EuFe2As2 is a metal (E_g = 0 eV). What is the band gap of EuAuAs? It has none, as it is a metal.